Cu₂FeSnS₄ is characterized by a bandgap of around 1.5 eV.

For Cu3NbS3.2Se0.8, $E_g$ = 2.43 eV.

Cu₂BaSnSeS₃'s bandgap is 1.8 eV.

The bandgap of Ba₃Fe₂O₅Cu₂S₂ is around 1.03 eV.

The bandgap of EuErCuSe₃ (1.79 eV) is narrower than that of CsCuTeS₃ (2.15 eV).

The conduction band of Ba₂Cd₂Cu₂S₅ lies around 2.21 eV above its valence band.

CuBiSeCl₂ ($E_g$ = 1.33 eV) is a semiconductor.

CuBi(PSe₃)₂ is known to have a bandgap of 1.2 eV.

CuAuSe₄ is a semiconductor whose bandgap is 0.52 eV.